| Compound | Band gap (eV) |
|---|---|
| MnCd₄Te₅ | 1.72 |
| SrCdSnS₄ | 2.05 |
| K₂CdSnS₄ | 2.2 |
| Cd0.9Be0.1Te | 1.72 |